What is the band gap of yttrium(III) hydride? It is about 2.45 eV. CsH3(SeO3)2 is a wide-gap material with a band gap of 4.77 eV. What is the band gap of lutetium dihydride (LuH2)? It has none, as it is a metal. Rb2HC3N3O3 exhibits a band gap of approximately 4.96 eV. Take the band gap of Bi2O2(BO2(OH)) to be 2.85 eV. Cs4HgSe4HO0.5 is characterized by a band gap of 1.7 eV. The valence and conduction bands of C4H10N2O4 are separated by 5.1 eV. It takes about 1.4 eV to lift an electron across the band gap of C26H16. Take the band gap of europium(II) hydride to be 1.85 eV. The accepted value for the band gap of Na2FeH4C5(N2O)3 is approximately 2.45 eV.